Pb0.91Ge0.09Se exhibits a band gap of approximately 0.28 eV.

MnGeN2 is a semiconductor with a band gap of approximately 2.5 eV.